Values from experiment

compound, source, value [10^2 cal/mol]
"CdTe (Fm-3m): Latent heat of the zinc blende to rocksalt transition of CdTe at room temperature and the transition pressure (33.3 kbar): H(rocksalt) minus H(zinc blende), positive meaning heat is absorbed on forming rocksalt. It includes the P*dV term, so it is not the zero-pressure energy difference", lab-measured, 6.6